The band gap is 0.31 eV for PbTe0.6Se0.35S0.05, 1.62 eV for Cu₃TbS₃, 0.36 eV for Bi1.1Sb0.9Te2S, 1.65 eV for SnS1.4Se0.6, 1.63 eV for Cu₂BaSnSe₂S₂, 0.5 eV for LaBiSSeO, 2.76 eV for AgZnPS₄, 1.68 eV for HgSb₄S₈, 2.8 eV for scandium sesquisulfide (Sc₂S₃) and 2.0 eV for LaS₃Y.